What is the band gap of Cu3YSe3? It is approximately 0.88 eV.

YBa2Cu3O6 has a band gap of 1.7 eV.

The valence and conduction bands of yttrium tantalate (YTaO4) are separated by 5.1 eV.

YNiGe3 has no band gap: it is a metal.

The band gap of YFe2Ge2 is 0 eV, as it is metallic.

Ir2Y3 is a metal (Eg = 0 eV).